Values from experiment

formula, source, linear thermal expansion coefficient [10⁻⁶/K]
"PtSn4 (Ccce, along b, 298 K)", experimental, 24